For CuGa3S5, $E_g$ = 2.4 eV.

Consider Cu2PbO2, which has a band gap of around 1.7 eV.